CuBiS2
Band gap: 1.65 eV

bismuth disulfide (BiS2)
Band gap: 1.1 eV

Cu2CdGeS2.4Se1.6
Band gap: 1.75 eV

OsSbS
Band gap: 1.2 eV

zinc sulphide
Band gap: 3.67 eV

lithium orthothiostannate
Band gap: 3.54 eV